Values from experiment

## Ga9Ni13 (C2/m)
Experimental results
unit cell: 12.32 Å³ per atom

## NaVH10C3N2O9 (P21/c, 296 K)
Experimental results
unit cell: 9.86 Å³ per atom

## Sc0.9Y0.1Al3 (Pm-3m)
Experimental results
unit cell: a = 4.114 Å

## CsCu5S3 (Pmma, 300 K)
Experimental results
unit cell: a = 9.636 Å, b = 3.955 Å, c = 8.949 Å, 18.95 Å³ per atom

## HgH12C4S2N2 (P21/c, 203 K)
Experimental results
unit cell: 10.37 Å³ per atom

## In0.686Pd0.782Au0.532 (Pm-3m)
Experimental results
unit cell: a = 3.239 Å

## NdCoAsO (P4/nmm, powder, tetragonal ZrCuSiAs type, 30 K)
Experimental results
unit cell: a = 3.982 Å, c = 8.312 Å

## Fe3Te2C9O9 (P-1)
Experimental results
unit cell: 17.23 Å³ per atom

## TlCuHfS3 (Cmcm)
Experimental results
unit cell: a = 3.694 Å, b = 14.03 Å, c = 9.75 Å

## CsCdAuS2 (Cmme)
Experimental results
unit cell: a = 6.583 Å, b = 14.055 Å, c = 6.037 Å, 27.93 Å³ per atom

## LaSeF (P4/nmm, powder)
Experimental results
unit cell: a = 4.137 Å, c = 7.132 Å

## VTc (Pm-3m)
Experimental results
unit cell: a = 3.02 Å, 13.77 Å³ per atom